The forbidden gap of LaH2 is 0 eV, as it is metallic.

The forbidden gap is 4.95 eV in C4H8N2O3, against 2.74 eV in C24H26N2O2S2.

The conduction band of H2 lies 15.0 eV above its valence band.